Table 9. Bandgap of some solids
Material	Eg (eV)
Ba2As1.25Sb0.75S5	1.82
BaHf0.057Zr0.943S3	1.87
Ba0.999Eu0.001ClI	6.26
Ba3(VO4)2	3.8
BaHf0.365Zr0.635S3	1.89
Ba3SiO	0.62
Ba2Mn2Sb2O	0.59
Ba3LaNb3O12	4.07
ZnBaOS	3.9
Ba2SrSc2Cu2S2O5	3.12